Values from experiment

When YCuGe (P63mc, polycrystal) is measured, the unit cell is a = 4.222 Å, c = 7.331 Å.
Researchers measured Na4Si2Te5 (P21/c, 293 K) and found that its unit cell is 30.54 Å³ per atom.
When H9C6INClO (P21/c, 200 K) is measured, the unit cell is 11.73 Å³ per atom.
When SmB7ClO18 (P21/c, 100 K) is measured, the unit cell is 12.46 Å³ per atom.